For LaC2, the gap is zero. The valence and conduction bands of C3H7NO2S are separated by 4.68 eV. With a gap of 3.5 eV, CuSCN is a wide-gap material. $E_g$(CH6BF4N3) = 6.42 eV. Nb2AlC has a gap of 0 eV. It is a metal. Zr3Al3C5 is metallic, so its gap is 0 eV.